The bandgap of C₂₄H₂₆N₂O₂S₂ (2.74 eV) is narrower than that of Zn₂BHO₄ (5.33 eV).

How wide is the bandgap in C₄H₁₉Cs₁₉Hg₇N₄Se₁₉? It's 2.1 eV.

Cu0.68Ga0.64Ge0.35S2 is a semiconductor. Its bandgap is about 2.3 eV.

What is the bandgap of ZnEuGeS₄? It is about 2.26 eV.

Mg₂GeSe₄ is a semiconductor. Its bandgap is 2.02 eV.